E_g(KTaO3 (perovskite)) = 3.57 eV. KSrCO3F (E_g = 6.36 eV) is an insulator.